Table 1. Band gap of some solids
Material	$E_g$ (eV)
C18H10Cl2O2S2	2.08
SrBi2O6	1.93
Pb0.67La0.22TiO3	3.26
Cu2V2O7	2.2
CsIO2F2	4.5
V2O3	0.6
MgTi2O5	3.6
La2Mn2Se2O3	1.38
Sr5Ta4O15	4.75
Al23O27N5	6.2